LiLu(MoO4)2 (Eg = 3.58 eV) is a wide-gap material.

HfMo2 has no band gap: it is a metal.

Take the band gap of Ge0.969Ga0.026Mo0.005O2 to be approximately 4.6 eV.

How wide is the band gap in Li2CuMo2O8? It's 1.54 eV.

In2Mo6Te6 is a metal (Eg = 0 eV).

SmMo6S8 is a metal, with no band gap.

The band gap of Mo3Al2C is 0 eV, as it is metallic.

MgMo6S8 is a metal, with no band gap.

Magnesium molybdate (MgMoO4) is a wide-gap material with a band gap of about 4.97 eV.

Eg(Mo4Ru2Se8) = 1.3 eV.